The band gap is 1.85 eV for Na0.75Cu0.25In5S8 and 4.2 eV for sodium metastannate (Na2SnO3).